For HgTlS2, the bandgap is 1.28 eV.

TlHgCl3 is a semiconductor. Its bandgap is approximately 2.74 eV.

Hg5Tl7 is a metal, with no bandgap.

Another example is Tl4GeSe4, with a bandgap of 1.6 eV.